Table 3. Gap of some solids
Material	$E_g$ (eV)
copper germanium selenide	0.78
zinc germanium nitride	3.3
Cu0.65Ga0.615Ge0.375S2	2.36
PbGeS3	2.57